Titanium monosilicide (TiSi) is metallic, so its gap is 0 eV. Tb2Al3Si2 is a metal, with no gap.